Laboratory data

CdSe (P63mc): Lower end of the composition range in which CdTe1-xSex mixed crystals were found to have the wurtzite structure, as the CdSe mole fraction x: wurtzite persists from pure CdSe until 35% of the Se is replaced by Te (zincblende was found for x of 0.45 and below) | experimental | value 0.65 mole fraction CdSe